CaMg2N2 possesses a bandgap of about 3.2 eV. Mn3AlN is a metal (E_g = 0 eV).